Table 9. Band-gap energy of some solids
Material	Eg (eV)
InPS₄	3.44
HfS0.8Se1.2	1.54
CsCuS₆	2.2
NaMo₆S₈	0
HoMo₆S₈	0
La(OH)SO₄	5.18